The forbidden gap in Bi4Ge3O12 amounts to approximately 4.1 eV.

Consider LiBO2, which has a forbidden gap of 7.56 eV.

Na0.5Bi2.5Nb2O9's forbidden gap is 3.46 eV.

Cu2O has a 2.1 eV forbidden gap.

For Ta2O5, the forbidden gap is about 4.0 eV.

Gd2MoO6 exhibits a forbidden gap of 3.28 eV.

CuRhO2's forbidden gap is around 1.9 eV.

It takes about 1.2 eV to lift an electron across the forbidden gap of Ca2FeOsO6.

Cd12Ge17B8O58 has a 4.27 eV forbidden gap.

The forbidden gap in ZnCaOS amounts to about 3.7 eV.